Values from experiment

[experimental] Fe2AlB2 (Cmmm, powder): unit cell = a = 2.93 Å, b = 11.03 Å, c = 2.87 Å